The accepted value for the band gap of Cs3Bi1.34Sb0.66Br9 is about 2.49 eV. The band gap in CsZnErTe3 amounts to around 2.12 eV. The band gap in Cs2Hg6S7 amounts to 1.63 eV. The band gap of CsCuCe2S6 is 2.0 eV.